Some typical values of the forbidden gap are 0 eV for La2Au3Sn6, 2.0 eV for SiSn2S4, 2.8 eV for SnPbO3 and 1.56 eV for Cs2Sn2Br3I3.